Values from experiment

- FePt (P4/mmm, polycrystal, 295 K): Zero-pressure bulk modulus K0 of L10 FePt, from a third-order Birch-Murnaghan fit (K' = 4.5) to the cell volume under compression up to 72.8 GPa at room temperature: value (lab-measured) 231 GPa
- Mg (P63/mmc, powder, 300 K): Pressure at which bcc Mg begins to revert to hcp on decompression at room temperature: value (lab-measured) 44.9 GPa
- Zn2V2O7 (C2/c, powder, alpha (C2/c) to beta type (C2/m), 300 K): C2/c to C2/m, on compression: value (lab-measured) 0.66 GPa
- Co2P (Pnma, powder, along a): Axial compressional modulus Ka of the a axis (the softest axis) under hydrostatic pressure up to 15 GPa, not uniaxial stress. Positive means a shortens with pressure. It is on the scale of the bulk modulus (160 GPa), so the fractional shortening per GPa is about 1/(3Ka): value (lab-measured) 123 GPa